Some typical values of the energy gap are 0.82 eV for Ag8SnSe6, 1.5 eV for BiAgOS, 2.66 eV for K2Ag2SnS4, 0.72 eV for AgTlSe2, 0 eV for Ag3Sn, 1.32 eV for AgGaTe2, 2.2 eV for AgF2, 1.05 eV for Ag3CuS2, 3.18 eV for AgYSiS4 and 1.8 eV for AgGaSe2.